What is the band gap of URhIn₅? It has none, as it is a metal. The band gap of URhSi is 0 eV, as it is metallic. For UAlRh, the band gap is zero. Rh₄Sn₁₃Sr₃ has no band gap: it is a metal. The band gap of CeRhSn is 0 eV, as it is metallic. The band gap of ScRh₂ is 0 eV, as it is metallic.